TaGe0.5Si1.5 has a gap of 0 eV. It is a metal.

Tantalum disilicide is a metallic conductor, and has no gap.